| formula | formation enthalpy [kJ/mol], measured |
|---|---|
| Fe2O3 (Pna21) | -797.9 |